For LaHfO2N, E_g = 3.35 eV.

For HfNiSn, the band gap is about 0.49 eV.

The band gap of HfOsP is 0 eV, as it is metallic.

Hf3Ge2 is a metal, with no band gap.